Band gap
- Pb4(BO3)2SO4: 3.65 eV
- Bi4Ti3O12: 3.1 eV
- Ca3Ti2O7: 3.94 eV
- CuAl0.5Ga0.5O2: 2.84 eV
- Bi3SbO7: 2.71 eV
- Lu3Ga5O12: 5.53 eV